AgTe3 has no bandgap: it is a metal. Eg(Ag3AuTe2) = 0.58 eV. Silver iodate is known to have a bandgap of 3.4 eV. The bandgap in Cu0.88Ag0.1InTe2 amounts to around 0.96 eV.